formula	unit cell (measured)
Sr2OI2 (Ibam)	c = 6.475 Å
Pd0.97Te0.84Sb0.19 (P63/mmc)	a = 4.134 Å, c = 5.643 Å
Ti2CuNi (Pm-3m)	a = 3.047 Å
PIr2 (Fm-3m)	a = 5.535 Å, 14.13 Å³ per atom
TiFeH1.9 (Cmmm)	a = 6.237 Å
La2O3 (P-3m1)	a = 3.935 Å, c = 6.128 Å
K2PdBr3.06Cl0.94 (P4/mmm, 290 K)	a = 7.34 Å, c = 4.275 Å
Nd3BWO9 (P63, powder, hexagonal, 300 K)	a = 8.694 Å, c = 5.498 Å
LiErO2 (P21/c)	12.66 Å³ per atom
Zr2Cu (I4/mmm, powder)	a = 3.22 Å, c = 11.183 Å
EuH6Au3C6N6O3 (P63/mcm, 296 K)	a = 6.638 Å, c = 18.273 Å, 13.95 Å³ per atom
Rb (Im-3m, 5 K)	a = 5.585 Å, 87.10 Å³ per atom